Table 3. Band gap of some solids
Material	$E_g$ (eV)
Cs2SnI3.18Br2.82	1.52
BiOBr0.625I0.375	1.84
KPb₂Br₅	4.12
ScBr₃	3.5